Table 8. Band gap of some solids
Material	$E_g$ (eV)
Li3Sb (hexagonal)	1.0
Eu(CdSb)2	0.52
USb2	0
LaVSb3	0